Some typical values of the band gap are 0 eV for Y2Co17, 0 eV for Ti2Co, 0 eV for Co2Ge, 0.26 eV for La2CoIrO6, 0 eV for Co2B and 0 eV for CoTa2.